Table 9. Bandgap of some solids
Material	$E_g$ (eV)
GeSe2	2.5
Co2MnGe	0
Ag2ZnGeS4	2.5
Nb3Ge	0
SrGe2O3S2	3.73
Cu2ZnSn0.1Ge0.9S4	2.2